Band gap
- Ag2Mo3Te3O16: 2.85 eV
- silver aluminium telluride (AgAlTe2): 2.27 eV
- NdCuTeO: 2.26 eV
- disilver telluride: 0.06 eV
- Cu0.68Ag0.3InTe2: 0.9 eV
- Zn3Pb3TeV2O14: 3.68 eV